Table 8. Band-gap energy of some solids
Material	E_g (eV)
CuSCN	3.5
Mg2PN3	5.0
Ti4AlN3	0
Si3N4	5.05
Sn3N4	1.55
LaWN3	1.2